Band gap
- C2ReW: 0 eV
- W5Si3: 0 eV
- CsIn0.33W1.67O6: 3.5 eV
- W3P: 0 eV
- Pb2WO5 (C2/m): 3.9 eV
- Na2W4O13: 3.1 eV
- RuW: 0 eV
- WO3: 2.7 eV
- W3Re: 0 eV
- Ag2WO4: 3.21 eV